Measured properties

- Bi2Ir2O7 (Fd-3m, film, 20 nm): Approximate elongation along [111] (positive is tensile) of a Bi2Ir2O7 film under biaxial in-plane compression from a YSZ(111) substrate, not a uniaxial stress: out-of-plane d222 is 2.99 A against about 2.98 A in bulk. The amount of in-plane compression is not stated: value (experimental) 0.3 %
- Zr(Fe2Si)2 (P42/mnm, polycrystal): Relative increase of the lattice constant c when 46% of the Si is replaced by Ge (x = 0.46 by EDX), against unsubstituted ZrFe4Si2; positive is expansion: value (experimental) 1.2 %
- Bi2Se3 (R-3m, surface, (0001) face, tetradymite, rhombohedral): change of second interlayer spacing d23 relative to bulk (synchrotron data): value (experimental) -1.7 %
- MgO (Fm-3m, film): Lattice mismatch of a (111) rock-salt film to its 4H-SiC(0001) substrate, from out-of-plane X-ray spacings (positive means the film's spacing is larger), with 49% of the Mg in MgO replaced by Ca; a pure MgO film gives -3.9%, so Ca expands the lattice: value (experimental) 3.2 %